Bandgap
- CuY₃GeS₇: 2.12 eV
- NbMo₆S₈: 0 eV
- CsZnAgS₂: 2.12 eV
- Rb₂Sn₂S₈: 2.16 eV
- Nd₄InSbS₉: 2.12 eV
- Cs₂HgGe₃S₈: 3.27 eV
- Cu₃AsS₃: 1.0 eV
- Li₂TeS₃: 1.95 eV
- Li₆PS₅I: 3.91 eV
- Sr₂ZnSn₂OS₆: 3.52 eV